The bandgap is 3.3 eV in CsSn₂Br₅, against 2.81 eV in Cs₂Hg₃S₄.